Reported measurements

TiO2 (P21/c, powder): Pressure at which rutile TiO2 turns into the baddeleyite (P21/c) phase on room-temperature compression; baddeleyite is the high-pressure side. An observed onset, not an equilibrium boundary: on release it goes to the alpha-PbO2 form at 7 GPa by measurement -> value 12 GPa
BaIrO3 (C2/m, powder, monoclinic nine-layer (9R-type) polytype, 15 K): loss of weak ferromagnetism (net ordered moment vanishes) by measurement -> value 4.5 GPa
La2Zr2O7 (Fd-3m, powder): Compression of the pyrochlore cell below 5.5 GPa at room temperature: zero-pressure bulk modulus B0 of a second-order Birch-Murnaghan fit to volume against pressure (B0' fixed at 4, V0 = 1255.3(3) Å3 per cell); uncertainty 3 GPa by measurement -> value 168 GPa
LaFeAsO (P4/nmm): Approximate pressure at which the low-temperature magnetic hyperfine field at Fe (a measure of the ordered antiferromagnetic Fe moment) vanishes in a single crystal, falling continuously from 3.7 T extrapolated to zero pressure by measurement -> value 7.5 GPa